Cu2BaGeSe4
Forbidden gap: 1.88 eV

CoGe2
Forbidden gap: 0 eV

GeBi4Te7
Forbidden gap: 0.21 eV

Cu2ZnGeS4 (orthorhombic)
Forbidden gap: 2.1 eV

K4GeP4S12
Forbidden gap: 3.0 eV

Mg2Ge0.8Si0.2
Forbidden gap: 0.71 eV